Band gap
- CeTiGe: 0 eV
- cerium disilicide (CeSi2): 0 eV
- CeRh2Si2: 0 eV
- K4Ce2Ta10O30: 2.3 eV
- Ce2Sn5: 0 eV
- Ce3Sb4Au3: 0.07 eV
- Ce5Rh4: 0 eV
- CePd2Si2: 0 eV
- CeNiAsO: 0 eV
- cerium(IV) oxide (CeO2): 3.2 eV